Table 4. Band gap of some solids
Material	E_g (eV)
Sr2CuO3	1.5
Sr3Sc2Cu2Se2O5	2.9
SrIn2O4	3.6
SrCdGeS4	2.6